Some typical values of the bandgap are 0.33 eV for Ca2NiOsO6, 0 eV for LaOs4Sb12, 2.3 eV for osmium sesquisilicide, 0 eV for Os3Th7, 1.4 eV for osmium disilicide (OsSi2), 0 eV for W3Os, 0.4 eV for osmium tetraphosphide (OsP4), 0 eV for OsMo, 0.34 eV for osmium monosilicide (OsSi) and 2.22 eV for Rb4Pb(PSe4)2.